The bandgap is 1.2 eV for RhI3, 2.92 eV for Ce3I(SiS4)2, 1.04 eV for Cs2TiBr2I4, 2.7 eV for HgIBr, 2.48 eV for PbSbO2I and 0.1 eV for ZrI2.